Experimental results

In the laboratory, GaN (P63mc, film, at 632.8 nm, wurtzite (hexagonal), in the basal plane) shows a refractive index of 2.36.

According to lab measurements, CaSiSnO5 (C2/c, at 589 nm, least principal value) has a refractive index of 1.764.

In the laboratory, Zn0.97Mg0.014Fe0.01Ca0.006CO3 (R-3c, at 671 nm, along c) shows a refractive index of 1.6186.

In the laboratory, Mg3(BO3)2 (Pnnm, at 589 nm, greatest principal value) shows a refractive index of 1.673.

In the laboratory, TiO2 (I41/amd, at 589 nm, along c) shows a refractive index of 2.49.

According to lab measurements, ZnSO11H14 (P212121, powder, at 589 nm, least principal value) has a refractive index of 1.458.

According to lab measurements, ZnN2H6Br2 (Imma, powder, at 589 nm, greatest principal value) has a refractive index of 1.712.

According to lab measurements, BaS (Fm-3m, at 589 nm) has a refractive index of 2.155.

According to lab measurements, KCdCl3 (Pnma, powder, at 589 nm, least principal value) has a refractive index of 1.7.

According to lab measurements, Rb2NiS2O14H12 (P21/c, powder, at 589 nm, middle principal value) has a refractive index of 1.496.

In the laboratory, As2O3 (P21/c, at 589 nm, middle principal value) shows a refractive index of 1.92.

In the laboratory, Li2H2SO5 (P21, at 589 nm, least principal value) shows a refractive index of 1.465.

In the laboratory, ZnS (F-43m, at 671 nm) shows a refractive index of 2.34.

According to lab measurements, Na2SO3 (P-3, powder, at 589 nm, in the basal plane) has a refractive index of 1.568.

According to lab measurements, Mg2SiO4 (Pnma, at 589 nm, greatest principal value) has a refractive index of 1.669.

In the laboratory, Mg3B2O6 (Pnnm, at 589 nm, greatest principal value) shows a refractive index of 1.674.